NaBrO3 possesses a bandgap of 4.85 eV. Ce3Br(SiS4)2 is known to have a bandgap of 2.82 eV. Te2Br has a 0.6 eV bandgap. How wide is the bandgap in CsSnCl2.7Br0.3? It's 2.71 eV. Consider Cs2SnCl2.35Br3.65, which has a bandgap of about 3.4 eV. Cs2SnCl2.97Br3.03 exhibits a bandgap of approximately 3.59 eV.